VAl(TeO4)2
Forbidden gap: 2.9 eV

tin(II) telluride
Forbidden gap: 0.18 eV

Ge30P16Te8
Forbidden gap: 0.62 eV

tellurium
Forbidden gap: 0.33 eV